The accepted value for the band gap of Hf0.3Ti0.7Se2 is 0.1 eV. What is the band gap of hafnium trialuminide (HfAl₃)? It has none, as it is a metal. Eg(HfS0.4Se1.6) = 1.35 eV. HfS1.66Se0.34's band gap is 1.73 eV. Another example is Ta0.5Hf0.5N0.5O1.5, with a band gap of 2.27 eV. What is the band gap of HfNb? It has none, as it is a metal.